Laboratory data

| composition | unit cell, lab-measured |
|---|---|
| Rb2S5 (P212121) | a = 6.633 Å, b = 6.837 Å, c = 17.845 Å, 28.90 Å³ per atom |
| UP2Pb2O10 (P-1) | 15.32 Å³ per atom |